Measured properties

AgBr (Fm-3m, 298.15 K) by measurement -> heat capacity 52 J/(mol K)
BaZrO3 (Pm-3m, polycrystal, 298.15 K) by measurement -> heat capacity 107 J/(mol K)
RbBr (Fm-3m, 298.15 K) by measurement -> heat capacity 53 J/(mol K)
ThO2 (Fm-3m, 298.15 K) by measurement -> heat capacity 62 J/(mol K)
BaRh2As2 (I4/mmm, tetragonal ThCr2Si2 type, 300 K) by measurement -> heat capacity 120 J/(mol K)
Yb2Ge2O7 (P41212, polycrystal, 298 K) by measurement -> heat capacity 232 J/(mol K)
GdNiAl3 (Pnma, ceramic, orthorhombic YNiAl3-type, 300 K) by measurement -> heat capacity 119 J/(mol K)
RuIn3 (P42/mnm, 300 K) by measurement -> heat capacity 100 J/(mol K)
MoS2 (P63/mmc, 298.15 K) by measurement -> heat capacity 64 J/(mol K)
SrF2 (Fm-3m, 298.15 K) by measurement -> heat capacity 70 J/(mol K)
MgO (Fm-3m, 300 K) by measurement -> heat capacity 37 J/(mol K)
Li2SO4 (P21/c, 298.15 K) by measurement -> heat capacity 118 J/(mol K)
KBO2 (R-3c, 298.15 K) by measurement -> heat capacity 67 J/(mol K)
FeSO4 (Cmcm, 298.15 K) by measurement -> heat capacity 101 J/(mol K)